Pt2Si2Y is metallic, so its band gap is 0 eV. Zr5Pt3 has no band gap: it is a metal.